CuInGeSe₄ is a semiconductor. Its band gap is approximately 1.26 eV. Cu₂EuGeSe₄ is characterized by a band gap of around 1.74 eV. The valence and conduction bands of CuTeCl are separated by around 1.4 eV. What is the band gap of Sr₂InO₃CuS? It is 2.29 eV. Consider CuAlS₂, which has a band gap of 3.5 eV. The accepted value for the band gap of Cu(NCS)₂ is around 1.3 eV. KHfCuSe₃ is characterized by a band gap of around 1.3 eV. Cu0.9Ni0.1 is a metallic conductor, and has no band gap. Another example is Cu₂CdSiS₄, with a band gap of 2.45 eV. Cu₃TaS₄ has a band gap of approximately 2.75 eV.